Laboratory data

formula & method & band gap [eV] \\
\hline
PbTe0.55Se0.35S0.1 (Fm-3m, diffuse reflectance) & experiment & 0.3 \\
K2Mg0.5Zn2.5Se4 (P2/c, diffuse reflectance) & experiment & 3.1 \\
Ag0.5Ga0.5Ge0.5Se2 (I-42d) & experiment & 1.9 \\
GaSeB0.01 (P-6m2, optical absorption, 295 K) & experiment & 2.0 \\
Ga2O3 (C2/m, doped, beta (monoclinic), polarized optical transmission spectroscopy, 300 K) & experiment & 4.5 \\
Al0.864Mn0.136N (P63mc, film, optical band gap) & experiment & 5.0 \\
Cd0.98S (P63mc, nanostructure, UV-vis reflectance) & experiment & 2.4 \\
SiC (R3m, the lowest indirect exciton gap, at an unstated temperature) & experiment & 2.9 \\
InAs0.66P0.34 (F-43m, photoluminescence and transmission, 0 K) & experiment & 0.7 \\
SnS0.91Se0.09 (Pnma, diffuse reflectance) & experiment & 1.2 \\
GaSb (F-43m, zincblende, 4 K) & experiment & 0.8 \\
LiNb0.55Ta0.45O3 (R3c, ferroelectric solid solution, UV-vis absorption) & experiment & 4.0 \\